Zn0.83Cd0.17Se
Bandgap: 2.49 eV

Cd₂P₃Cl
Bandgap: 1.87 eV

CsCdCeSe₃
Bandgap: 2.4 eV

Mn0.5Cd0.5S
Bandgap: 2.24 eV